compound	unit cell (measured)
CaH9C2O4Cl2 (P21/c, 293 K)	10.97 Å³ per atom
CsNbO3 (P21/c)	18.67 Å³ per atom